La3Ga5.5Nb0.5O14 has a wider band gap (3.95 eV) than ScNb(PbO3)2 (3.2 eV). Nb3Rh is a metal (Eg = 0 eV). Nb3P is a metal (Eg = 0 eV). The band gap of Nb is 0 eV, as it is metallic. Nb3Sn has no band gap: it is a metal.